Ir3Si5
Band gap: 1.2 eV

PrCu2Si2
Band gap: 0 eV

Sr3MgSi2O8
Band gap: 5.96 eV

OsSi
Band gap: 0.34 eV

LaN5Si3
Band gap: 4.5 eV

Tl2SiS3
Band gap: 2.6 eV